Table 2. Band-gap energy of some solids
Material	E_g (eV)
GdSi₂	0
Si0.068Ge0.916Sn0.016	0.71